manganese telluride
Band gap: 1.3 eV

Li2MnO3
Band gap: 2.17 eV

manganese(II) carbodiimide (MnCN2)
Band gap: 3.4 eV

Co2MnGa
Band gap: 0 eV

Cu2.05Mn0.98Sn0.99Se4
Band gap: 1.21 eV

Ni3Mn
Band gap: 0 eV

MnSb2Se4
Band gap: 0.31 eV

MnSb2S4
Band gap: 1.0 eV

DyMn2O5
Band gap: 1.78 eV

dimanganese phosphide
Band gap: 0 eV